CdP4
Gap: 1.0 eV

YbCdSn
Gap: 0 eV

CdP2
Gap: 2.02 eV

CsCdYSe3
Gap: 2.54 eV

EuCdGeS4
Gap: 2.5 eV

LiCdP
Gap: 1.3 eV

CdMo6S8
Gap: 0 eV

SrCd2P2
Gap: 1.29 eV

Cd3P2
Gap: 0.55 eV

CdS (wurtzite)
Gap: 2.42 eV